The accepted value for the bandgap of cupric tungstate is 2.3 eV. Dipraseodymium trioxide is a wide-gap material. Its bandgap is about 3.8 eV. BTO (BaTiO3) is known to have a bandgap of approximately 3.22 eV. The conduction band of BaNbO2N lies 1.7 eV above its valence band. Take the bandgap of arsenious oxide (As2O3) to be around 4.0 eV. The accepted value for the bandgap of lanthanum oxide iodide (LaOI) is around 4.82 eV. Ba3SiO's bandgap is approximately 0.62 eV. LiNb0.55Ta0.45O3 (Eg = 3.97 eV) is a wide-gap material. Consider Sr2CdGe2OS6, which has a bandgap of around 3.13 eV. Mn4Ta2O9 is characterized by a bandgap of approximately 3.5 eV.